The band gap is 2.14 eV for Ga₂Sn₂S₅, 0 eV for SrNiSn₃, 0 eV for Sn₃Sb₂, 3.87 eV for Cs2SnCl5.6Br0.4, 0 eV for SrSn₄, 2.6 eV for CsBa₂SnS₄Cl, 2.05 eV for AgIn0.95Sn0.05O2, 0.9 eV for SnSe, 0.38 eV for Ge0.825Sn0.175 and 1.6 eV for Sn2SbS1.8Se0.2I3.